| Crystal | Band gap (eV) |
|---|---|
| GaFeO₃ | 2.7 |
| CrFeO₃ | 1.67 |
| Sr₂FeMoO₆ | 0 |
| SrFe₄As₁₂ | 0 |
| Fe(IO₃)₃ | 2.1 |
| SmFe₄P₁₂ | 0 |
| LaFe₄Sb₁₂ | 0 |
| FeP₄ | 0.32 |
| Fe₂SiSe₄ | 0.66 |
| Na₂FeH₄C₅(N₂O)₃ | 2.45 |